When RbCO3 (P21/c) is measured, the unit cell is 15.37 Å³ per atom. Researchers measured Ge3Pb5O11 (P3, 298 K) and found that its unit cell is a = 10.229 Å, c = 10.663 Å, 16.95 Å³ per atom. When Ni8Bi8SI (P4, 293 K) is measured, the unit cell is a = 9.774 Å, c = 4.197 Å, 22.27 Å³ per atom. Researchers measured MnAlCu2 (Fm-3m) and found that its unit cell is a = 5.949 Å. Researchers measured C12H8N2O4 (P-1, 298 K) and found that its unit cell is a = 3.738 Å, b = 6.393 Å, c = 10.779 Å. Researchers measured Li4Ca(BO3)2 (Pnnm, powder) and found that its unit cell is c = 3.482 Å. When H14PdC6N2Cl4 (P-1, 293 K) is measured, the unit cell is 10.79 Å³ per atom. Researchers measured CoH10C6N4Cl4 (P21/c, 223 K) and found that its unit cell is 13.27 Å³ per atom. Researchers measured EuCdAu (Pnma) and found that its unit cell is a = 7.552 Å, b = 4.506 Å, c = 8.786 Å, 24.91 Å³ per atom. When Sc0.53Ta0.47Co2 (Fd-3m) is measured, the unit cell is a = 6.833 Å. Researchers measured GdMnSi (P4/nmm, powder) and found that its unit cell is c = 7.18 Å. When CeP (Fm-3m) is measured, the unit cell is a = 5.897 Å, 25.63 Å³ per atom. Researchers measured TiO2 (C2/m) and found that its unit cell is a = 12.197 Å, b = 3.754 Å, c = 6.535 Å. Researchers measured Ba5Ru2Cl2O9 (P63/mmc) and found that its unit cell is a = 5.851 Å, c = 25.009 Å, 20.60 Å³ per atom. Researchers measured EuZn2P2 (P-3m1, powder, trigonal CaAl2Si2-type, 300 K) and found that its unit cell is a = 4.087 Å, c = 7.008 Å. When FeSiO3 (Pbca, 297 K) is measured, the unit cell is a = 5.237 Å, b = 18.418 Å, c = 9.078 Å, 10.94 Å³ per atom. Researchers measured KFe2As2 (I4/mmm) and found that its unit cell is a = 3.842 Å. When CdTe (F-43m) is measured, the unit cell is a = 6.477 Å. Researchers measured Ga1.7Fe0.3O3 (C2/m, monoclinic beta) and found that its unit cell is a = 12.272 Å, b = 3.048 Å, c = 5.82 Å. Researchers measured LiYbP4O12 (C2/c, 293 K) and found that its unit cell is 12.15 Å³ per atom. When PrZnSbO (P4/nmm, powder, 293 K) is measured, the unit cell is a = 4.176 Å, c = 9.451 Å. When CeIn3 (Pm-3m) is measured, the unit cell is a = 4.689 Å. When CeB2C (R-3m) is measured, the unit cell is a = 6.614 Å, c = 11.259 Å, 11.85 Å³ per atom. Researchers measured K2GeF6 (P63mc) and found that its unit cell is a = 5.71 Å, c = 9.27 Å. Researchers measured C5H11O5NS (P-1, 115 K) and found that its unit cell is 8.80 Å³ per atom. Researchers measured As3Pb5ClO9 (P63/m, 298 K) and found that its unit cell is a = 10.297 Å, c = 7.069 Å, 18.03 Å³ per atom. Researchers measured Ti2O3 (Pnma, powder) and found that its unit cell is a = 7.825 Å, b = 2.851 Å, c = 8.097 Å. Researchers measured NaGdH6C5O10 (P21/c, 294 K) and found that its unit cell is 10.00 Å³ per atom. Researchers measured BeTl2F4 (Pnma, 150 K) and found that its unit cell is a = 7.69 Å, b = 5.849 Å, c = 10.379 Å, 16.67 Å³ per atom. Researchers measured C5H3I (Cc, 100 K) and found that its unit cell is 13.68 Å³ per atom. Researchers measured In1.88Sb0.112S3 (P-3m1) and found that its unit cell is a = 3.831 Å, c = 9.049 Å. Researchers measured K2ZnCl4 (Pna21) and found that its unit cell is a = 26.751 Å, b = 12.393 Å, c = 7.247 Å, 28.60 Å³ per atom.